Band gap
- Tl2Hg3Se4: 1.57 eV
- CsHgGdSe3: 2.54 eV
- HgIn2Se4: 1.45 eV
- PbHg3Ti4O12: 2.12 eV
- Cd0.245Hg0.755Te: 0.14 eV
- HgS: 2.0 eV
- Hg2Nb2O7: 1.8 eV
- Hg3Mg5: 0 eV
- HgGa2S4: 2.84 eV
- Cs2HgSe2(H2O)2: 2.4 eV